Consider Cu2GeS0.6Se2.4, which has a gap of approximately 1.07 eV.

Take the gap of GeSe to be 1.16 eV.

BaGe₃ is a metal (E_g = 0 eV).

It takes 1.45 eV to lift an electron across the gap of Cu2CdGeS0.8Se3.2.

For GeS0.15Se0.85, E_g = 1.21 eV.

Another example is Tl₂GeTe₅, with a gap of 0.17 eV.